Measured properties

BaMn2As2 (I4/mmm, tetragonal ThCr2Si2-type, 300 K) | lab-measured | highest zone-centre phonon 230 cm⁻¹
CaMg0.91Fe0.09SiO4 (Pnma, 293 K) | lab-measured | highest zone-centre phonon 954 cm⁻¹
Ge (Fd-3m, film, diamond, 300 K) | lab-measured | highest zone-centre phonon 302 cm⁻¹
K0.98Ca0.02Fe1.00Mn0.02Zn0.01S1.98 (C2/c) | lab-measured | highest zone-centre phonon 379 cm⁻¹
CaWO4 (I41/a, scheelite) | lab-measured | highest zone-centre phonon 912 cm⁻¹
C6H4N2O4 (Pna21, powder) | lab-measured | highest zone-centre phonon 3100 cm⁻¹
CuSbS2 (Pnma, film, chalcostibite) | lab-measured | highest zone-centre phonon 335 cm⁻¹
NiWO4 (P2/c, powder, wolframite, monoclinic P2/c) | lab-measured | highest zone-centre phonon 890 cm⁻¹